The gap in KAg3Se2 amounts to approximately 1.0 eV. For KI, $E_g$ = 6.2 eV. KSbS2's gap is 1.67 eV. With a gap of 2.4 eV, KAgTeS3 is a semiconductor. KNiF3 possesses a gap of around 6.2 eV. KInSnS4 has a 2.3 eV gap.